Some typical values of the gap are 6.2 eV for BaB2O4, 5.1 eV for SnB2O3F2, 0 eV for Nb5SiB2, 2.09 eV for B4C, 0 eV for CrB and 4.0 eV for K3Ta3B2O12.